Mg0.5Co0.5FeBO4 (Pnma, orthorhombic warwickite, a, setting, 296 K) was studied experimentally, and its unit cell equals a = 9.245 Å.
CaCN2 (R-3m) was studied experimentally, and its unit cell equals a = 3.687 Å, c = 14.888 Å, 14.60 Å³ per atom.
As measured, C5H11O2N13 (P-1, 143 K) is found to have a unit cell of 9.44 Å³ per atom.
LiMnNbO4 (P4322, powder) was studied experimentally, and its unit cell equals a = 6.186 Å, c = 8.531 Å.